Ca2Os2O7 is characterized by a band gap of around 0.24 eV.

For PrOs4Sb12, the band gap is zero.

Osmium disilicide has a 1.4 eV band gap.

How wide is the band gap in osmium monosilicide (OsSi)? It's about 0.34 eV.